Consider PbTa₄O₁₁, which has a bandgap of 3.8 eV.

Ta₃Be₂ has a bandgap of 0 eV. It is a metal.

Ta is metallic, so its bandgap is 0 eV.

TaFeSb is a semiconductor whose bandgap is approximately 0.53 eV.

For Ag₂Ta₄O₁₁, E_g = 3.9 eV.

The bandgap in Ta0.5Hf0.5N0.5O1.5 amounts to approximately 2.27 eV.